Ba1.9Eu0.1MgSi2O7
Gap: 6.89 eV

Cd2Ta2O7
Gap: 3.35 eV

Zn4B6O12Se
Gap: 4.42 eV

LaTaON2
Gap: 2.0 eV